Measured properties

Q: What effective paramagnetic moment has been measured for Nd2O3 (P-3m1, a mean over directions, fitted from 160 to 350 K, from the magnetic susceptibility, on a single crystal)?
A: 3.6 μB.

Q: What effective paramagnetic moment has been measured for TbRhIn5 (P4/mmm, a mean over directions, fitted above 140 K, from the magnetic susceptibility, on a single crystal)?
A: 9.4 μB.